Band gap
- K2ZnSn2Se6: 1.71 eV
- SnSe0.7Te0.3: 0.64 eV
- U3Ni3Sn4: 0 eV
- CuGaSnSe4: 1.42 eV
- Nb2SnO6: 2.3 eV
- CdSnSCl2: 2.87 eV
- Cu2ZnSnS1.84Se2.16: 1.27 eV
- Ti(SnO2)2: 1.5 eV
- Rb2SnBr5.5I0.5: 2.29 eV
- InCuSnS4: 1.52 eV